Band gap
- Ba2ZnCu2(SeO)2: 2.22 eV
- Cu0.59Ga0.575Ge0.42S2: 2.41 eV
- CuGaSe2: 1.68 eV
- CuY: 0 eV
- Cu6PS5Br: 2.2 eV
- Cu3DyS3: 1.6 eV
- Ba3In2Cu2S2O5: 1.77 eV
- CuCr2Se4: 0 eV
- Cu0.75Ni0.25: 0 eV
- Cu3GdS3: 1.62 eV